Table 4. Bandgap of some solids
Material	$E_g$ (eV)
Sr2GaO3CuSe	1.86
CuPbAsS3	1.33
CuTeI	1.4
copper germanium selenide (Cu2GeSe3)	0.78
Cu2ZnSn0.8Si0.2Se4	1.3
C22H18NPCuI	2.3